Table 1. Band gap of some solids
Material	Eg (eV)
GdBrH2	2.66
Cs2SnCl5.11Br0.89	4.42
KPb2Br5	4.12
CsEuBr3	2.9
SnBr2	3.4
Sb4Br2O5	3.4